Nb2Sn2O7 exhibits a band gap of 2.3 eV.

Triniobium octachloride's band gap is 1.12 eV.

Niobium trialuminide (Al3Nb) is a metal, with no band gap.

LiNb0.75Ta0.25O3 is known to have a band gap of about 4.1 eV.